Measured properties

- MnReO4 (P2/c): unit cell (lab-measured) a = 4.8 Å, b = 5.63 Å, c = 5.08 Å
- Cs4PbI6 (R-3c, powder, trigonal R-3c, hexagonal setting, 300 K): unit cell (lab-measured) a = 14.61 Å, c = 18.36 Å